With a band gap of about 4.6 eV, lithium cobalt phosphate (LiCoPO4) is a wide-gap material. What is the band gap of monocalcium ferrite? It is approximately 1.9 eV.